Reported measurements

| composition | optical gap [eV], measured |
|---|---|
| Sr3Fe2O5Cl2 (I4/mmm, from a Tauc plot that assumes a direct gap, at room temperature, by spectroscopic ellipsometry, on a single crystal) | 2.2 |
| MgGeO3 (Pbca, polycrystal, diffuse reflectance, 295 K) | 5.68 |
| Li2SrSnS4 (I-42m, at an unstated temperature, from the absorption edge) | 3.1 |
| C16H8F2N2O2 (P21/c, film, 20 nm, UV-vis absorption) | 1.66 |
| Bi4O5I2 (P21, from a Tauc plot for an indirect gap, at an unstated temperature, by diffuse reflectance, on a powder of nanosheets) | 2.39 |
| ZnO (P63mc, film, optical transmission) | 3.27 |
| Cd0.8Ni0.2O (Fm-3m, film, optical transmittance) | 2.6 |
| SnS (Pnma, monolayer, orthorhombic monolayer, UV-visible absorption) | 1.4 |